{"formula": "AlPO4 (P3221, 296 K): Linear coefficient b in the fit P(GPa) = 0.00083 d^2 + b d for berlinite up to 10 GPa, where d (cm-1) is the pressure-induced change in the separation of the 1111 and 462 cm-1 A1 Raman modes; negative means the two modes approach each other under pressure", "source": "lab-measured", "value [GPa per cm-1]": -0.062}